Ba2CoWO6 has a band gap of around 2.46 eV. BaTiO3 is a wide-gap material. Its band gap is approximately 3.22 eV. Going from BaNb2O6 to BaMoO4, the band gap rises from 3.77 eV to 4.43 eV. BaCdGeS4 is a semiconductor. Its band gap is 2.58 eV. E_g(Ba1.9Eu0.1MgSi2O7) = 6.89 eV.